CH4N2O
Band gap: 6.18 eV

Mn3SnC
Band gap: 0 eV

CeC2
Band gap: 0 eV

BaC6
Band gap: 0 eV

Ta4AlC3
Band gap: 0 eV

YbNi2B2C
Band gap: 0 eV

C8H22N2O20
Band gap: 4.01 eV

Cr3C2
Band gap: 0 eV

LaBrC
Band gap: 0 eV

Nb4AlC3
Band gap: 0 eV